| Crystal | Forbidden gap (eV) |
|---|---|
| heptachromium tricarbide (Cr7C3) | 0 |
| C14H14N2O2 | 2.5 |